Tl0.9In0.9Sn0.1Se2
Band gap: 1.66 eV

Tl2Hg3Te4
Band gap: 0.9 eV